What is the band gap of AgGa0.5In0.5Se2? It is approximately 1.4 eV. The conduction band of SnS1.25Se0.75 lies 1.71 eV above its valence band. Another example is Ba3Sn0.87Bi2.13Se8, with a band gap of 0.79 eV. What is the band gap of Sr₃Ge₂O₄Se₃? It is 2.96 eV.